Values from experiment

composition	value (lab-measured) [10^2 cal/mol]
CdTe (Fm-3m): Latent heat of the zinc blende to rocksalt transition of CdTe at room temperature and the transition pressure (33.3 kbar): H(rocksalt) minus H(zinc blende), positive meaning heat is absorbed on forming rocksalt. It includes the P*dV term, so it is not the zero-pressure energy difference	6.6
CdTe (P63mc): Heat of transition of CdTe into the rocksalt structure starting from zinc blende (not from wurtzite): H(rocksalt) minus H(zinc blende) at the room-temperature transition pressure of 33.3 kbar, positive meaning heat is absorbed. It includes the P*dV term, so it is not the zero-pressure energy difference	6.6